The accepted value for the band gap of lead oxymolybdate is about 4.25 eV.

Holmium oxide (Ho2O3) is characterized by a band gap of 5.3 eV.